GaSe0.7Te0.3 exhibits a band gap of 1.79 eV. With a band gap of around 1.93 eV, TlGaSe₂ is a semiconductor.